The valence and conduction bands of Cs2ZnGe3Se8 are separated by 2.31 eV. The band gap of zinc cyanamide (ZnCN2) is around 4.32 eV. Sr2Ni0.6Zn0.4TeO6 (E_g = 3.8 eV) is a wide-gap material. ZnIn2S4 (hexagonal) has a band gap of 2.29 eV. What is the band gap of Cd0.9482Zn0.0518Te? It is 1.54 eV. E_g(dizinc titanate) = 3.44 eV. Lithium zinc phosphide has a 2.04 eV band gap. Trizinc diarsenide (Zn3As2) is a semiconductor whose band gap is 0.93 eV. Take the band gap of Cd0.877Zn0.123Te to be 1.58 eV. Take the band gap of Ag0.5In0.5ZnS2 to be 1.95 eV.